Ru2Zr
Band-gap energy: 0 eV

BaHf0.54Zr0.46S3
Band-gap energy: 1.94 eV

Ba3ScInO5Cu2S2
Band-gap energy: 2.41 eV

InS
Band-gap energy: 1.9 eV